| Material | $E_g$ (eV) |
|---|---|
| Ta3Pd3Te14 | 0 |
| Bi1.5Sb0.5Te1.7Se1.3 | 0.24 |
| ThTeO | 1.45 |
| MnCdTe2 | 2.1 |
| Ga2Se1.2Te1.8 | 1.3 |
| Pu2TeO2 | 0.65 |
| K6CdTe4 | 2.51 |
| BeTe | 2.8 |
| BiTeI | 0.38 |
| Cs2TeI6 | 1.5 |